The band gap is 2.08 eV for Ca3Fe2Cl2O5 and 0 eV for CaHg5.